Some typical values of the gap are 2.5 eV for As₂S₃, 1.82 eV for Ba2As1.25Sb0.75S5, 2.2 eV for K₃Sm(AsS₄)₂, 1.82 eV for BAs, 2.5 eV for AsSBr and 0 eV for NbAs.